Measured properties

In the laboratory, LiB3O5 (Pna21, at 1045 nm, least principal value) shows a refractive index of 1.6.
In the laboratory, ThSiO4 (P21/c, at 589 nm, least principal value) shows a refractive index of 1.9.
According to lab measurements, CaMoO4 (I41/a, at 589 nm, along c) has a refractive index of 2.
In the laboratory, BeO (P63mc, at 680 nm, wurtzite, along c, 295.55 K) shows a refractive index of 1.7.